- Ca2N (R-3m): Work function of Ca2N by photoemission, which depends on surface orientation: the lower of the two measured values, the higher being 3.5 eV: value (experimental) 2.6 eV
- Sb2Se3 (Pnma, film): Depth below the conduction band minimum of electron trap E2 in Se-poor Sb2Se3, assigned to the Se vacancy on the site the authors call Se3 (assignment by comparison with earlier DFT and DLTS; site coordination not stated): value (experimental) 0.367 eV
- AgCl (Fm-3m): Activation energy (migration barrier) for a dilute substitutional Mn2+ ion to jump into a neighbouring silver vacancy in AgCl: value (experimental) 0.72 eV
- SiC (P63mc, 4-layer polytype): Depth of the acceptor-like deep level of tungsten below the conduction-band edge in n-type 4H-SiC (Ec minus level; positive means inside the gap), for dilute implanted W: value (experimental) 1.43 eV
- CdTe (F-43m): Activation energy of the hole trap assigned to the (0/-) acceptor level of Bi on a Te site in CdTe, measured upward from the valence-band maximum, at 8e18 Bi atoms per cm3: value (experimental) 0.31 eV
- CdS (P63mc, film): Band gap of zinc blende CdS in an as-grown polycrystalline film (the gap itself, +/-0.01 eV, not a difference). Such a film converted to wurtzite by annealing at 505 C gave 2.38 eV by the same method: value (experimental) 2.4 eV
- InSb (F-43m): Dissociation energy of substitutional Li in n-type InSb (the energy needed for an implanted Li atom to leave its lattice site), estimated from its measured stability up to about 475 K: value (experimental) 1.2 eV
- GaN (P63mc, film): Approximate photon energy of the sub-gap photoluminescence band attributed (as most likely) to Cu in GaN doped with 2e16 to 5e17 Cu per cm3, where Cu acts as a deep acceptor; an impurity emission, not the band gap: value (experimental) 2.4 eV
- SiC (P63mc, 4-layer polytype): Ionisation energy of the Mg acceptor in 4H-SiC: depth of its level above the valence-band edge (approximate, from a fit that allows for the acceptor's excited states, at about 1e19 Mg per cm3): value (experimental) 0.6 eV
- Mo (Im-3m): Formation enthalpy of a single Mo vacancy in bcc Mo (positive: energy needed to create one vacancy), quoted from earlier analysis of experiments: value (experimental) 3 eV
- LaGaO3 (R-3c, powder): Migration energy (approximate) for vacancy-mediated La diffusion in Sr- and Mg-doped LaGaO3 (La0.9Sr0.1Ga0.9Mg0.1O2.9): activation energy of bulk tracer diffusion at the low end of 900-1400 C, where the vacancy concentration is frozen in. La, Sr and Mg give nearly the same value, so the authors propose a cluster of A-site, B-site and O vacancies rather than an isolated La vacancy: value (experimental) 1.5 eV
- GaSe (P63mc): Height above the valence-band top (positive = into the gap) of an acceptor level in Cd-doped p-type GaSe, from the 1.95 eV conduction-band-to-acceptor emission (77 K) that appears on Cd doping; Cd amount not stated: value (experimental) 0.18 eV
- SiC (P63mc, 4-layer polytype): Depth of the second, shallower tungsten-related level below the conduction-band edge in n-type 4H-SiC (Ec minus level; positive means inside the gap), for dilute implanted W; this level is absent in 6H-SiC: value (experimental) 0.17 eV
- CdS (P63mc): Binding energy of the Li acceptor in CdS, that is, the height of its level above the valence band top (approximate; Li-diffused samples co-doped with donors): value (experimental) 0.17 eV
- Zr (P63/mmc): Enthalpy of solution of interstitial H in hcp (alpha) Zr, per H atom, relative to half an H2 gas molecule (negative means exothermic): value (experimental) -0.424 eV
- ZnSnP2 (I-42d): Height above the valence band maximum of the deep hole trap (A2) tentatively assigned to the P vacancy (or else to interstitial Zn); positive means inside the gap; uncertainty 0.13 eV: value (experimental) 0.65 eV